SrNdCuS3 exhibits a gap of 1.94 eV.

The accepted value for the gap of K3Sm(AsS4)2 is approximately 2.2 eV.

For BS, the gap is 3.1 eV.

For SbI3(S8)3, E_g = 2.52 eV.

LaMo6S8 has a gap of 0 eV. It is a metal.

Going from CaFeOS to CsCuCe2S6, the gap rises from 1.43 eV to 2.0 eV.

What is the gap of Eu2ZnGe2S6O? It is 2.35 eV.

What is the gap of Cu2GeS2.4Se0.6? It is around 1.57 eV.

CsInSnS4 has a 2.92 eV gap.